How wide is the gap in SrGa2Te4? It's 0.93 eV. Pr2TeO6 possesses a gap of approximately 3.7 eV.